The band gap of VRe3 is 0 eV, as it is metallic.

Rb2CuCl2Br2 ($E_g$ = 1.88 eV) is a semiconductor.

The band gap of rubidium metavanadate is 3.1 eV.

Bi2Rb is metallic, so its band gap is 0 eV.

For Rb7Sb3Cl16, the band gap is around 3.27 eV.

Another example is rubidium iodide, with a band gap of 6.1 eV.

RbZn2BBr2O3 is an insulator whose band gap is 5.79 eV.

Take the band gap of rubidium germanium bromide to be 2.74 eV.

Rubidium telluride (Rb2Te)'s band gap is 3.3 eV.

Rb6Ta4S25 is characterized by a band gap of 2.35 eV.